Table 8. Band-gap energy of some solids
Material	E_g (eV)
copper(I) iodide	3.0
Cu3AsS3	1.0
Ba(CuSe)2	1.63
copper aluminium disulphide	3.5
La5Cu6O4S7	2.0
cupric tungstate (CuWO4)	2.3
Na3Cu4S4	0
NdCuO2	3.14
Cu2Sn0.5Si0.5S3	1.4
CuIn2Se3.5	1.22